Consider TbTaO₄, which has a band gap of about 4.0 eV. PbTb₂Te₄ exhibits a band gap of approximately 0.49 eV. KTbSe₄ is known to have a band gap of about 1.65 eV. Tb is a metallic conductor, and has no band gap. TbMo₆Se₈ is a metallic conductor, and has no band gap. Tb₄O₄Se₃ is a semiconductor whose band gap is 1.38 eV. The band gap of TbB₁₂ is 0 eV, as it is metallic. The valence and conduction bands of Tb₂O₃ are separated by approximately 3.8 eV. The band gap of Ta₃Ir is 0 eV, as it is metallic. The accepted value for the band gap of Sr₂YTaO₆ is around 4.7 eV.